Band-gap energy
- TlBiS2: 0.4 eV
- Tl4PbTe3: 0.19 eV
- Tl2Mn2O7: 1.6 eV
- Tl2Hg3Te4: 0.9 eV
- TlTaS3: 0.78 eV
- CuTlTe2: 0.9 eV